CePdIn is metallic, so its energy gap is 0 eV.

CsIn0.33W1.67O6 (E_g = 3.5 eV) is a wide-gap material.

For Tl2In2SeS3, the energy gap is approximately 2.19 eV.

For In0.75Tl0.25, the energy gap is zero.